The conduction band of CuFeS2 lies approximately 0.53 eV above its valence band.

Take the bandgap of MgY6Si2S14 to be about 2.26 eV.

How wide is the bandgap in Li4P2S6? It's 3.74 eV.

K3GeS3(OH)(H2O) is a wide-gap material. Its bandgap is 3.7 eV.

The valence and conduction bands of Tl2Hg3S4 are separated by approximately 2.05 eV.

The conduction band of Sr2CdGe2OS6 lies around 3.13 eV above its valence band.

Cs2Ag2SnS4 is a semiconductor with a bandgap of approximately 2.72 eV.

FeAsS exhibits a bandgap of 0.78 eV.

It takes about 2.0 eV to lift an electron across the bandgap of HgIn2S4.

Tl3AsS4 has a bandgap of 1.8 eV.